{"formula": "CdTe (F-43m, 300 K): Slope dE0/dx of the band-edge reflectivity maximum E0 of Cd1-xFexTe with Fe fraction x on the Cd site, for x up to 0.05 at 300 K (positive means Fe widens the gap; E0 is 1.517 eV at x = 0)", "source": "experimental", "value [eV per unit x]": 1.13}
{"formula": "ScN (Fm-3m, film): Slope dEg/dx of the direct X-point gap of rock-salt Sc1-xAlxN with Al fraction x, for x = 0 to 0.2, after correction for the Moss-Burstein shift; positive means the gap widens with Al, from 2.15 eV at x = 0", "source": "experimental", "value [eV per unit x]": 2.75}